Band gap
- Ge₂Sb₂Te₅: 0.5 eV
- CsGeI₃: 1.6 eV
- Ca₂GeGa₂S₆O: 3.15 eV
- GeS0.39Se0.61: 1.33 eV
- Cu0.665Ga0.635Ge0.36S2: 2.28 eV
- Pb₂Ge(SeO₃)₄: 4.1 eV
- Cu₂BaGeS₄: 2.49 eV
- Ge0.8Si0.2: 0.86 eV
- GeS0.15Se0.85: 1.21 eV
- TiGe₂: 0 eV